For K4Nb6O17, $E_g$ = 3.3 eV.

The conduction band of K2V3O8 lies 0.5 eV above its valence band.